DyV2BiO8
Band gap: 2.66 eV

V2GeN
Band gap: 0 eV

VAl3
Band gap: 0 eV

Na2CaV4O12
Band gap: 2.92 eV